E_g(Pb3O4) = 2.14 eV.

The accepted value for the band gap of SnTe(PbSe)4 is about 0.14 eV.